| Material | Band-gap energy (eV) |
|---|---|
| Ca₅C₆₀ | 0 |
| C₁₀H₄N₄S₄ | 2.61 |
| MoVC | 0 |
| chromium germanium carbide (Cr₂GeC) | 0 |